Pb4SCl6
Forbidden gap: 2.5 eV

K2Ag2SnS4
Forbidden gap: 2.66 eV

cerium fluorosulfide (CeSF)
Forbidden gap: 2.08 eV

PbGa4S7
Forbidden gap: 3.08 eV